Table 6. Bandgap of some solids
Material	$E_g$ (eV)
PbCO3	4.4
K2Cd(SeO3)2	4.77
Zn4B6O13	5.8
NiAg2O2	0
Sr3SiO	0.84
Sr2TaInO6	3.84